MnCu₂GeSe₄ is a semiconductor with a bandgap of 1.48 eV.

What is the bandgap of Cu0.7Zn0.3? It has none, as it is a metal.

Copper tantalum sulfide exhibits a bandgap of around 2.75 eV.

Consider CsHfCuSe₃, which has a bandgap of about 1.2 eV.